Table 3. Bandgap of some solids
Material	Eg (eV)
InSbMoO6	2.9
NdGaO3	3.8
Zn0.9Ga0.1N0.1O0.9	2.82
PdRhO2	0
LuPO4	8.27
Pb2BO3Br	3.33
Ti0.9688V0.0312O2	3.22
Li2La2Ti3O10	3.64
BaZr0.92Fe0.08O3	3.2
PbO2	1.7